The band gap is 0 eV for CeMo2Si2C and 0 eV for BaMo6Se8.